| Compound | Band gap (eV) |
|---|---|
| Tl0.8In0.8Sn0.2Se2 | 1.79 |
| tritin tetroxide | 2.9 |